Li2SnTeO6
Energy gap: 4.0 eV

BaCuTeF
Energy gap: 2.3 eV